Rb2Ba(MoO4)2
Band gap: 4.4 eV

Sr2MgMoO6
Band gap: 2.7 eV

CeO2
Band gap: 3.2 eV

Ni3TeO6
Band gap: 2.6 eV